The forbidden gap is 1.55 eV for EuCu2SnSe4 and 2.0 eV for europium telluride.